MgZn
Band gap: 0 eV

Cu2MgSiS4
Band gap: 3.2 eV

cesium magnesium iodide
Band gap: 4.8 eV

lithium magnesium germanate (Li2MgGeO4)
Band gap: 5.47 eV